Experimental results

Al0.6Sc0.4N (P63mc, film, wurtzite) by measurement -> elastic constant C13 125 GPa
BaBrF (P4/nmm) by measurement -> elastic constant C13 34.3 GPa